Sn3Th is a metal (E_g = 0 eV). Ru2Th has no band gap: it is a metal. ThPt2 has no band gap: it is a metal. K2Cu2ThS4 has a 2.17 eV band gap. ThC2 has a band gap of 0 eV. It is a metal. B6Th is metallic, so its band gap is 0 eV.